Table 2. Bandgap of some solids
Material	E_g (eV)
NpOs2	0
Rb2MnP2Se6	2.41
osmium diphosphide	1.2
LiCdP	1.3
As0.72P0.28	0.17
LaZn3P3	0.4